LaGe is metallic, so its band gap is 0 eV. How wide is the band gap in Mg2Ge0.2Si0.8? It's 0.79 eV. Hf2Ge is a metal, with no band gap. What is the band gap of Li2BaGeS4? It is 3.66 eV. GeZr3 is a metal, with no band gap. It takes 1.95 eV to lift an electron across the band gap of Na8Mn2(Ge2Se6)2.